LaNi2Ge2 is a metal, with no band gap. It takes about 21.58 eV to lift an electron across the band gap of neon.